composition & method & value [GPa] \\
\hline
GeTe (R3m): Pressure at which the rhombohedral phase turns face-centred cubic with 20% of the Te replaced by Se, up from 4.2 GPa in pure GeTe & experiment & 5.8 \\
MgGeO3 (C2/c, powder): Resistance of the volume of clinopyroxene MgGeO3 to hydrostatic compression: adiabatic bulk modulus, -V dP/dV, at a pressure of 0.75 GPa (positive means the volume shrinks as pressure rises) & experiment & 131 \\
NiSi (Pnma, powder): pressure of the transition from Pnma (MnP type) to Pmmn, extrapolated to 0 K from the boundary measured at high temperature & experiment & 9.5 \\
LaSe (Fm-3m, powder, NaCl type (B1) to CsCl type (B2)): B1 to B2 transition & experiment & 19 \\
In2Se3 (R3m, powder, 295 K): Zero-pressure bulk modulus B0 = -V dP/dV of R3m α-In2Se3, from a second-order Birch-Murnaghan fit (B' = 4, V0 = 403.8 A^3) to cell volume against hydrostatic pressure below the transition near 0.9 GPa, room temperature; uncertainty 2 GPa & experiment & 40 \\
BaO (Fm-3m): Pressure at which rocksalt (B1) BaO transforms to the hexagonal NiAs-type (B8) phase on compression, i.e. the upper limit of the rocksalt phase's range, by X-ray diffraction & experiment & 10 \\
Si2N2O (Cmc21, powder): Pressure above which crystalline Si2N2O gradually and irreversibly turns amorphous on static compression, with a rise in the coordination of Si & experiment & 25 \\
TePb (Fm-3m, powder, 293 K): Pressure at which the CsCl-type (Pm-3m) structure of PbTe appears on compression at room temperature; the transition is gradual and is reached from rocksalt through an intermediate Pnma phase that forms near 6.8 GPa & experiment & 14.28 \\
C2H3N (P21/c, 295 K): Pressure at which the first solid phase of pressure-frozen acetonitrile (monoclinic P21/c) transforms to the next, orthorhombic phase on compression at room temperature, from changes in the Raman spectrum & experiment & 0.8 \\
InP (F-43m, 295 K): Pressure at which the zinc-blende to rocksalt transition of InP begins on compression at room temperature (it is complete at 13.3 GPa) & experiment & 10.4 \\
La3Ni2O7 (Cmcm, bilayer Ruddlesden-Popper (2222)): orthorhombic to tetragonal, continuous & experiment & 12 \\
ScF3 (Pm-3m, powder, 298 K): Approximate pressure of the cubic-to-rhombohedral tilting transition at room temperature with 20% of Sc replaced by Zr (with interstitial F); up from about 0.7 GPa in undoped ScF3 & experiment & 1 \\
In2O3 (Pbca, powder): Pressure at which the gradual transition from corundum-type R-3c In2O3 to the Pbca (Rh2O3-III type) phase is complete on compression at room temperature, by Raman scattering; it starts at 15 GPa & experiment & 26 \\
Fe2O3 (R-3c, powder): Linear incompressibility of the hexagonal c axis of hematite, -c dP/dc at zero pressure (positive: c shrinks under pressure, faster than a), from an Eulerian finite-strain fit to the corundum-type phase below 50 GPa & experiment & 455.7 \\
Ga2O3 (C2/m): Pressure at which bulk monoclinic beta-Ga2O3 begins to transform to rhombohedral alpha-Ga2O3 on compression (lower end of the reported 20-22 GPa) & experiment & 20 \\
CdTe (Fm-3m): Pressure at which rock-salt Cd0.90Zn0.10Te (10% of the Cd replaced by Zn) transforms to the orthorhombic Cmcm phase on compression, the upper limit of the rock-salt phase's range & experiment & 13 \\
InP (F-43m, zinc blende to rock salt): zinc blende to rock salt, undoped InP & experiment & 10.8 \\
LiScSi2O6 (C2/c, clinopyroxene, C2/c to P21/c): C2/c to P21/c transition on compression & experiment & 0.6 \\
CeTiGe3 (P63/mmc, hexagonal perovskite BaNiO3-type): p1, ferromagnetic phase to MP2 (probably antiferromagnetic), low temperature limit & experiment & 4.1 \\
ZnO (P63mc, powder, wurtzite (B4) to rocksalt (B1), 300 K): B4 to B1 on increasing pressure, onset of B1 diffraction lines & experiment & 10 \\
Cr3C2 (Pnma, powder, 295 K): Pressure up to which the ambient orthorhombic structure persists with no phase transition at room temperature (the highest pressure reached, so a lower bound on any transition pressure) & experiment & 44.5 \\
CoI2 (P-3m1, 4 K): Critical pressure at which the antiferromagnetic order of CoI2 collapses (the transferred hyperfine field at iodine vanishes at 4 K), taken by the authors as the gap closure; magnetic and non-magnetic sites coexist from about 9 GPa up to it & experiment & 12.5 \\
YGa2 (P6/mmm, powder): Zero-pressure bulk modulus B0 = -V dP/dV of the ambient AlB2-type phase, from a Birch-Murnaghan fit (B0' = 3) to the measured cell volume against hydrostatic pressure up to about 6 GPa & experiment & 76 \\
MnNiGa (P63/mmc, powder, hexagonal, 300 K): isostructural transition within P63/mmc & experiment & 4 \\
CeTe (Fm-3m): Zero-pressure bulk modulus of the starting rocksalt phase of CeTe, fitted below the 8 GPa transition to the CsCl type, with an anomalously large pressure derivative of 13.6 & experiment & 52.8 \\
GaAs (F-43m, film): Elastic constant C11 of AlxGa1-xAs, found not to change as Al replaces Ga from x = 0.1 to 1.0 (the common value, not a shift) & experiment & 118.9 \\
SiC (F-43m, powder): Bulk modulus of the high-pressure rocksalt (B1) phase of SiC formed from zinc blende, extrapolated to zero pressure along the isentrope reduced from ramp compression to 1.5 TPa (third-order Birch-Murnaghan fit, K0' = 3.83, V0 fixed at 66.3 A^3 per cell; uncertainty 20 GPa) & experiment & 286 \\
Ta (Im-3m): Zero-pressure isothermal bulk modulus B0 = -V dP/dV of bcc Ta, from a third-order Birch-Murnaghan fit to its volume against pressure up to 174 GPa (B' = 3.4 fitted with it), over which range it stays bcc & experiment & 194.7 \\
CoNb3S6 (P6322, Co-intercalated 2H-NbS2, hexagonal, 10 K): disappearance of antiferromagnetic order at 10 K & experiment & 1.7 \\
HgBr2 (Cmc21, powder): Pressure above which compressed HgBr2 (Cmc21 at ambient pressure) has left its molecular structures and forms phase IV, a trigonal modulated CdI2-type layer structure; it is reached through intermediate molecular phases, not directly from Cmc21 & experiment & 3.9 \\
TiTe2 (P-3m1, powder, 1T trigonal to monoclinic C2/m, 300 K): onset of P-3m1 to C2/m transition & experiment & 8 \\
TiSe2 (P-3m1, beta phase to 1T undistorted phase): critical pressure above which CDW superlattice reflections vanish & experiment & 5.1 \\